Table 9. Band gap of some solids
Material	$E_g$ (eV)
Ce2TeO2	2.1
BaCeCuS3	1.8